| Material | $E_g$ (eV) |
|---|---|
| Sc₃CoC₄ | 0 |
| Ru₂Sc | 0 |
| Zn₄B₆O₁₂Se | 4.42 |
| InMo₃Se₃ | 0 |